BaRh2 is a metallic conductor, and has no bandgap. For RhGe4, the bandgap is zero. Ce2Rh3Si5 is a metal (E_g = 0 eV). For Rh3Th7, the bandgap is zero. LiRh is a metal, with no bandgap. CeRh3C is a metallic conductor, and has no bandgap. It takes 1.2 eV to lift an electron across the bandgap of RhI3. It takes 1.4 eV to lift an electron across the bandgap of RhSeCl. ZnRh2O4 possesses a bandgap of about 2.2 eV. TiRh3 has a bandgap of 0 eV. It is a metal.